The bandgap in Na₄MgSi₂Se₆ amounts to 2.85 eV.

The conduction band of MgAgSb lies 0.16 eV above its valence band.

How wide is the bandgap in Mg3Sb1.5Bi0.5? It's about 0.28 eV.

Mg₂In is a metallic conductor, and has no bandgap.

LiMgN is known to have a bandgap of 3.3 eV.

Mg₃P₂ is characterized by a bandgap of around 1.6 eV.

The bandgap in Mg₂Si amounts to approximately 0.78 eV.

CsMgCl₃ is characterized by a bandgap of around 8.5 eV.

Going from CaMg₂N₂ to MgAl₂S₄, the bandgap rises from 3.2 eV to 4.14 eV.